Measured properties

In the laboratory, Ca4P2O9 (P21) shows a unit cell of 13.29 Å³ per atom. According to lab measurements, Zn0.9935Al0.0065O (P63mc, doped, hexagonal wurtzite) has a unit cell of a = 3.241 Å, c = 5.194 Å. According to lab measurements, RbNaTiO3 (C2/c, powder) has a unit cell of a = 5.903 Å, b = 10.984 Å, c = 5.551 Å. According to lab measurements, BaZn2As2 (I4/mmm, powder) has a unit cell of a = 4.12 Å, c = 13.578 Å. According to lab measurements, ReH12C4NO4 (P21/m, 296 K) has a unit cell of 9.61 Å³ per atom. In the laboratory, La2CoIr0.5Ti0.5O6 (P21/c, 295 K) shows a unit cell of a = 5.571 Å, b = 5.603 Å. In the laboratory, MnB2 (P6/mmm) shows a unit cell of a = 3.007 Å, c = 3.037 Å, 7.93 Å³ per atom. In the laboratory, Ca2CuO2Cl2 (I4/mmm, 293 K) shows a unit cell of a = 3.868 Å, c = 15.032 Å. According to lab measurements, Bi0.98La0.02FeO3 (R3c) has a unit cell of a = 5.579 Å, c = 13.859 Å. According to lab measurements, NaAgO (I-4m2) has a unit cell of a = 9.52 Å, c = 4.599 Å, 17.37 Å³ per atom. According to lab measurements, Ba2SnO4 (I4/mmm, powder) has a unit cell of a = 4.141 Å, c = 13.283 Å. In the laboratory, K2Sn(OH)6 (R-3) shows a unit cell of a = 6.541 Å, c = 12.813 Å. In the laboratory, NaC2O3N4H9S (P-1, 296 K) shows a unit cell of 10.42 Å³ per atom. According to lab measurements, Ge0.995Mo0.005Te (R3m, 295 K) has a unit cell of a = 4.164 Å, c = 10.67 Å. In the laboratory, Na5B2P3O13 (P21) shows a unit cell of 11.79 Å³ per atom. According to lab measurements, V2C (Pbcn) has a unit cell of a = 4.567 Å, b = 5.744 Å, c = 5.026 Å, 10.99 Å³ per atom.